Ag8SnSe6 has a 0.82 eV bandgap.

AgAlP2Se6 has a 2.42 eV bandgap.